Experimental results

## GdNi5 (P6/mmm, roughly, of the Gd moments, by electrical resistivity, on a polycrystal, for Gd)
Lab-measured results
Curie temperature: 32 K

## PrAlGe (I41md, by magnetic measurements, on a single crystal)
Lab-measured results
Curie temperature: 16 K

## ZrZn2 (Fd-3m, on samples of the highest quality)
Lab-measured results
Curie temperature: 28 K